Measured properties

compound	formation enthalpy (measured) [kJ/mol]
FeBr2 (P-3m1, powder, 298.15 K)	-244.7
ZrAl3 (I4/mmm, at 298 K, by solution calorimetry)	-206
TlAgSe (Pnma, 298 K)	-74.3
PbI2 (P-3m1)	-175.5
Mg(AlH4)2 (P-3m1, powder, 298.15 K)	-70.6
MnH2SO5 (C2/c, 298.15 K)	-1376
TiNi (Pm-3m)	-62.19
TiAl (P4/mmm)	-70.2
In0.7Pb0.3 (I4/mmm, 315 K)	1.13
MnO (Fm-3m, powder)	-385.2
Cu2FeSnSe4 (I-42m, 298.15 K)	-254
MnB2 (P6/mmm, at 298 K, by high-temperature solution calorimetry)	-63.4